compound & method & unit cell \\
\hline
ErCrH4C6NO6 (P212121, 298 K) & experiment & a = 6.636 Å, b = 6.98 Å, c = 18.98 Å, 11.57 Å³ per atom \\
NdFePO (P4/nmm, powder) & experiment & a = 3.9 Å, c = 8.302 Å \\
C6H2ONBr2Cl3 (P21/c, 150 K) & experiment & 17.71 Å³ per atom \\
MgSO4 (Cmcm, 4 K) & experiment & a = 5.169 Å, b = 7.868 Å, c = 6.467 Å, 10.96 Å³ per atom \\
Tb2SiSeO4 (Pbcm, 153 K) & experiment & a = 6.039 Å, b = 6.986 Å, c = 10.813 Å, 14.25 Å³ per atom \\
C9H12NO2 (P-1, 93 K) & experiment & 9.02 Å³ per atom \\
Zr5Ir3 (P6122) & experiment & a = 7.931 Å, c = 17.701 Å, 20.09 Å³ per atom \\
C14H20MnN2O10 (P-1, 295 K) & experiment & a = 5.419 Å, b = 9.05 Å, c = 10.044 Å \\
AlSeBr7 (Pc) & experiment & a = 6.707 Å, b = 6.639 Å, c = 14.286 Å \\
C2H9O8N11 (C2/c, 250 K) & experiment & 9.38 Å³ per atom \\
Mg3V1.92Nb0.08O8 (Cmce, 298 K) & experiment & a = 6.065 Å, b = 11.458 Å, c = 8.324 Å \\
Bi2Te2SeO10 (C2/c, 173 K) & experiment & 14.83 Å³ per atom \\
CeRhAl4Si2 (P4/mmm, 295 K) & experiment & a = 4.227 Å, c = 8.047 Å \\
CH4N5 (P21/c, 150 K) & experiment & 9.38 Å³ per atom \\
C7H12INO (P-1, 293 K) & experiment & 9.99 Å³ per atom \\
KAuI3 (P21/c) & experiment & 39.01 Å³ per atom \\
Sr2BIN2 (P21/m) & experiment & 23.97 Å³ per atom \\
CeCuSn (P63/mmc, powder, 295 K) & experiment & a = 4.582 Å, c = 7.937 Å \\
Hg9P5I6 (P21/c) & experiment & 30.21 Å³ per atom \\
RbMnF4 (P21/c, powder, 9.6 K) & experiment & c = 7.787 Å \\
Lu2In (P63/mmc, powder) & experiment & a = 5.239 Å, c = 6.569 Å \\
Ba2CrNbO6 (Fm-3m, powder) & experiment & a = 8.055 Å \\
ZnPH5CNClO3 (P21/c) & experiment & 11.09 Å³ per atom \\
Mg2ZnCuO4 (Fm-3m) & experiment & a = 4.239 Å \\
Ca1.9Sr0.1RuO4 (Pbca, layered perovskite, orthorhombic Pbca) & experiment & a = 5.349 Å, b = 5.342 Å, c = 12.322 Å \\
NaCuC2 (P4/mmm, powder) & experiment & a = 3.766 Å \\
Ag2TeS3 (Cc) & experiment & 22.90 Å³ per atom \\
SrCO3 (Pnma) & experiment & a = 5.997 Å, b = 5.09 Å, c = 8.358 Å, 12.76 Å³ per atom \\
LaMnPO (P4/nmm) & experiment & a = 4.058 Å, c = 8.843 Å \\
PrPt5 (P6/mmm) & experiment & a = 5.35 Å, c = 4.39 Å \\
CaAs3 (P-1) & experiment & a = 5.866 Å, b = 5.838 Å, c = 5.921 Å \\
La2NiGe3 (P6/mmm) & experiment & a = 4.18 Å, c = 4.334 Å \\